AgCdAsS3
Band gap: 2.2 eV

Ag2BaSnS4
Band gap: 1.88 eV

silver antimony sulfide (AgSbS2)
Band gap: 1.72 eV

disilver carbonate (Ag2CO3)
Band gap: 2.5 eV

AgCNO
Band gap: 4.0 eV

AgSb0.3Bi2.7S5
Band gap: 0.6 eV